DyOBr is an insulator with a band gap of 5.41 eV.

The band gap of DyMo6S8 is 0 eV, as it is metallic.

MgDy2S4 is a semiconductor. Its band gap is approximately 2.38 eV.

For BaPrCuS3, E_g = 2.1 eV.